Cs3Sb0.96Bi1.04Cl9 possesses a gap of 2.83 eV. Cesium metavanadate (CsVO3) is a wide-gap material whose gap is about 3.1 eV. For Cs2SnGeBr6, the gap is approximately 1.9 eV. The accepted value for the gap of cesium bismuth telluride (CsBi4Te6) is 0.1 eV.